Measured properties

Measurements on Cs2TiBr6 (Fm-3m, powder, vacancy-ordered double perovskite, cubic) yield a unit cell of a = 10.65 Å.
By experiment, one obtains for AgC5O3N3H5Cl (P21212, 298 K) a unit cell of a = 7.832 Å, b = 13.343 Å, c = 8.27 Å, 12.00 Å³ per atom.